Values from experiment

composition	value (measured) [monolayer equivalents]
Fe (Im-3m, film, (110) face): Excess magnetic moment of a free Fe(110) surface over bulk Fe, in units of the moment of one bulk-like atomic layer (positive means enhanced; uncertainty 0.16)	0.39